Reported measurements

- C22H7F5O2S3 (P21/c, 200 K): unit cell (experimental) a = 6.25 Å, b = 40.29 Å, c = 7.77 Å